Experimental results

[measured] Sn (Fd-3m, against SnO₂, for Sn): isomer shift = 2.02 mm/s
[measured] FeS (P4/nmm, against α-iron, at 293 K, by Mössbauer spectroscopy, on a filtered precipitate, for Fe): isomer shift = 0.37 mm/s
[measured] TiFe (Pm-3m, against α-iron, by Mössbauer spectroscopy, for Fe): isomer shift = -0.145 mm/s
[measured] FeAsS (P21/c, against α-iron, by Mössbauer spectroscopy, on a natural mineral, for Fe): isomer shift = 0.24 mm/s
[measured] SnF4 (I4/mmm, against SnO₂, for Sn): isomer shift = -0.36 mm/s
[measured] RhSnY (P-62m, against CaSnO₃, at 78 K, by ¹¹⁹Sn Mössbauer spectroscopy, for Sn): isomer shift = 1.75 mm/s
[measured] SrFeO3 (Pm-3m, relative to α-iron, at 293 K, by Mössbauer spectroscopy, on a powder, for Fe): isomer shift = 0.059 mm/s